It takes approximately 2.3 eV to lift an electron across the band gap of UO3.

V5O9 is a narrow-gap material whose band gap is about 0.2 eV.

CeNiAsO has no band gap: it is a metal.

FeOCl has a 1.9 eV band gap.